Another example is YbS, with a band gap of around 1.0 eV. For Ba2ThCu2S5, the band gap is around 1.86 eV. Ba3FeS4Cl possesses a band gap of 1.65 eV. For AgBi3S5, E_g = 0.6 eV. How wide is the band gap in Sn3Se5S? It's about 1.41 eV. Ce3I(SiS4)2 has a band gap of approximately 2.92 eV. K2Ag2SnS4 is known to have a band gap of about 2.66 eV. For OsS2, the band gap is 2.0 eV. Bi2S3 is a semiconductor. Its band gap is about 1.3 eV. What is the band gap of Ni3Bi2S2? It has none, as it is a metal.